Sn0.97Ni0.03O2 possesses a gap of approximately 3.76 eV.

For La2NiO4, the gap is 4.0 eV.

La2Ni2In is a metal (E_g = 0 eV).

AlNiU is metallic, so its gap is 0 eV.

What is the gap of Ni3Mn? It has none, as it is a metal.

Bi3Ni is a metal, with no gap.